For RbH3(SeO3)2, E_g = 4.84 eV.

AgIn5Se8 is a semiconductor whose band gap is about 1.1 eV.

Consider LaSbSe2O, which has a band gap of 1.0 eV.

La2Mn2Se2O3 is known to have a band gap of approximately 1.38 eV.

PbTe0.65Se0.35's band gap is around 0.3 eV.

The conduction band of CdIn2Se4 (α) lies 1.51 eV above its valence band.